| Material | Eg (eV) |
|---|---|
| Hg3Bi2S2Cl8 | 3.26 |
| HgI | 2.37 |
| Hg5In2Te8 | 0.7 |
| Hg4K | 0 |